Bandgap
- ZrS: 0 eV
- Zr0.2Ti0.8S3: 1.19 eV
- ZrNb₆: 0 eV
- BaHf0.057Zr0.943S3: 1.87 eV
- ZrCo₂Zn₂₀: 0 eV
- Ti0.25Zr0.75: 0 eV